As0.7P0.3
Band gap: 0.28 eV

Ti2Te2P
Band gap: 0 eV

Pa
Band gap: 0 eV

ScNb(PbO3)2
Band gap: 3.2 eV